## MoTe2 (P63/mmc, 2H hexagonal): semiconductor to metal transition (supplement says around 16 GPa)
Measured results
value: 15 GPa

## NbP (I41md): Approximate pressure at which NbP changes from a semimetal to a metal on compression, with no change of crystal structure
Measured results
value: 36 GPa